AgNb0.35Ta0.65O3 has a 3.0 eV band gap. The band gap of K3Ta3Si2O13 is around 4.1 eV. KBa2Ta3O10 is a wide-gap material with a band gap of approximately 3.5 eV. Tantalum dioxyfluoride (TaO2F) has a 4.1 eV band gap. The conduction band of cadmium pyrotantalate (Cd2Ta2O7) lies 3.35 eV above its valence band. For Ta2Re3, the band gap is zero.